| Crystal | Band gap (eV) |
|---|---|
| ZrS | 0 |
| Zr2SC | 0 |
| ZrNb6 | 0 |
| NaZrCuS3 | 1.4 |
| ZrTiO4 | 3.65 |
| RbCuZrS3 | 1.44 |
| ZrRuSi | 0 |
| CuZr2 | 0 |
| ZrSiO4 | 6.5 |
| BaZr0.8Sn0.2O3 | 4.5 |